Li4MgGe2S7
Bandgap: 4.12 eV

MgNb2O6
Bandgap: 4.2 eV

Cs2MgGe3Se8
Bandgap: 2.04 eV

Mg2Cu
Bandgap: 0 eV

Mg0.375Mn0.625GeN2
Bandgap: 2.7 eV

CaMg2AlN3
Bandgap: 3.54 eV

MgAgSb
Bandgap: 0.16 eV

MgZn3Te4
Bandgap: 2.4 eV

InMg3
Bandgap: 0 eV

Mg3Sb1.1Bi0.9
Bandgap: 0.24 eV